What is the band gap of Pb2BO3Br? It is around 3.33 eV. $E_g$(TbV2BiO8) = 2.62 eV. Bi5O7I is a semiconductor whose band gap is about 2.59 eV. Take the band gap of bismuth nickel oxide (BiNiO3) to be 1.1 eV. The accepted value for the band gap of TlBiP2S6 is around 1.81 eV. Bismuth(III) telluride (Bi2Te3) is a narrow-gap material. Its band gap is 0.15 eV.